| composition | band gap [eV], measured |
|---|---|
| BaCu2SiSe4 (P3221, powder) | 2.62 |
| Bi0.6Sb1.4Se3 (Pnma, film, optical band gap) | 0.99 |
| ZnTe (F-43m, 2 K) | 2.39 |
| Nb2O5 (Pbam, nanostructure, PDF#30-0873, UV-vis diffuse reflectance) | 3.2 |
| CsCl (Pm-3m) | 8.3 |
| SrTi0.93Zr0.07O3 (Pm-3m, UV-visible absorption onset) | 3.16 |
| Bi2MoO6 (Pca21, powder, orthorhombic gamma phase (Aurivillius), UV-Vis diffuse reflectance) | 2.73 |
| CdS (P63mc, at 1.3 K) | 2.58 |
| MoO3 (Pnma, nanostructure, orthorhombic alpha-MoO3, UV-Vis spectroscopy) | 2.85 |
| Pb0.9Sn0.1Se (Fm-3m, magneto-optical Landau level spectroscopy, 4.2 K) | 0.04 |
| Ga2O3 (Pna21, film, epsilon, orthorhombic (pseudo-hexagonal), photoconductivity and optical absorption) | 4.6 |
| La4Se3O4 (Amm2, diffuse reflectance) | 1.89 |
| Zn3In2S6 (P3m1, powder, diffuse reflectance) | 2.73 |
| Cu2CdGeS4 (Pmn21, powder, external quantum efficiency edge) | 2.04 |
| La2NiO4 (Cmce, charge-transfer gap from optical and X-ray absorption spectra) | 4.0 |
| BiOBr (P4/nmm, nanostructure, tetragonal layered (matlockite type), UV-vis diffuse reflectance) | 2.8 |